| Crystal | E_g (eV) |
|---|---|
| YP | 1.0 |
| Zn3P2 | 1.5 |
| Cs2InP2S7 | 3.24 |
| LuPO4 | 8.27 |